$E_g$(Sr2CdTeO6) = 3.8 eV.

The conduction band of lead germanate (Pb5Ge3O11) lies 3.2 eV above its valence band.

How wide is the band gap in CuNbO3 (monoclinic)? It's approximately 2.0 eV.

How wide is the band gap in TbMn2O5? It's about 1.4 eV.